Measurements on C7H7N3O2 (Pc, 120 K) yield a unit cell of 9.6 Å³ per atom.